| Compound | Eg (eV) |
|---|---|
| niobium pentabromide (NbBr5) | 2.0 |
| Cs3Bi2Br4.44I4.56 | 2.13 |
| Pb3.0SBr2.6I1.5 | 2.33 |
| Cs2Au2Br6 | 1.6 |